For C₁₆H₂₂Br₆F₂N₂Sn, the band gap is 2.58 eV. Another example is rubidium hydride (RbH), with a band gap of approximately 4.91 eV. Dimagnesium nickel tetrahydride is a semiconductor whose band gap is 1.68 eV. The band gap in water (H₂O) amounts to around 7.4 eV. LaFeSiH is metallic, so its band gap is 0 eV. Take the band gap of magnesium cobalt hydride to be 2.0 eV.